IrSn₂ is metallic, so its band gap is 0 eV. Iridium diarsenide (IrAs₂) is a semiconductor. Its band gap is 1.0 eV. ErIr₄B₄ is metallic, so its band gap is 0 eV. Nb₃Ir is a metallic conductor, and has no band gap. Ce₂IrIn₈ is metallic, so its band gap is 0 eV. In₃Ir is metallic, so its band gap is 0 eV.